The energy gap is 2.1 eV for ZnCdSe2, 0.92 eV for ZnAs2, 3.86 eV for Sr2Ni0.4Zn0.6TeO6, 0.37 eV for CeZn3P3, 3.0 eV for Na6ZnSe4 and 1.7 eV for ZnMn2O4.